Band gap
- vanadium monoboride (VB): 0 eV
- nickel orthovanadate: 2.29 eV
- Pb₂V₃Se₅O₁₈: 3.14 eV
- Lu0.5Yb0.5VO4: 3.66 eV
- vanadium tetrasulfide: 1.0 eV
- dysprosium vanadate: 3.72 eV